| Crystal | Band gap (eV) |
|---|---|
| MnGa2Se4 | 2.5 |
| Li3GaP2 | 2.18 |
| Cu0.645Ga0.615Ge0.38S2 | 2.28 |
| Tb4GaSbS9 | 2.44 |
| Ga2SeTe2 | 1.27 |
| Ga0.25Al0.75As | 2.0 |
| Zn0.25Mn0.75Ga2Se4 | 2.52 |
| ScGa3 | 0 |
| (Al0.17Ga0.83)2O3 | 4.98 |
| Cu1.10Ga1.09Ge0.91S4 | 2.49 |